The conduction band of uranium dioxide (UO2) lies approximately 2.1 eV above its valence band.

UNi2 is a metallic conductor, and has no band gap.

USn3 is a metal, with no band gap.

UGa3 is a metallic conductor, and has no band gap.

Another example is Hg3Te2UCl6, with a band gap of 2.6 eV.

UAsSe has a band gap of 0 eV. It is a metal.